Band gap
- Rb₂Au₂I₆: 1.11 eV
- RbSmGeSe₄: 2.2 eV
- RbGeCl₃: 3.9 eV
- Rb₂HC₃N₃O₃: 4.96 eV